AgGaO2 (β)
Energy gap: 2.18 eV

La2CrO6
Energy gap: 2.39 eV

Bi2O2(OH)(NO3)
Energy gap: 3.24 eV

BiZn2VO6
Energy gap: 2.4 eV